Lead carbonate (PbCO3) possesses a band gap of 4.4 eV. PbBi2Te4 is a narrow-gap material whose band gap is 0.2 eV. The valence and conduction bands of ScNb(PbO3)2 are separated by 3.2 eV. For InPb, the band gap is zero. Pb3Sb8S15 is known to have a band gap of 1.6 eV. Eg(PbTe0.5Se0.35S0.15) = 0.33 eV. The band gap in Pb3Nb2O8 amounts to approximately 2.72 eV. The conduction band of KPb2Br5 lies around 4.12 eV above its valence band. SrPb3 is a metallic conductor, and has no band gap. Pb5S2I6 has a band gap of 1.8 eV.